Table 5. Forbidden gap of some solids
Material	$E_g$ (eV)
diiron arsenide (Fe2As)	0
copper iron disulfide	0.53
CeFe4P12	0.13
TaFeSb	0.53
Ba3FeS4Cl	1.65
PrFeO3	1.99
YIG	2.8
Cs2FeAgCl6	1.55
AgFeSe2	0.23
triiron aluminide	0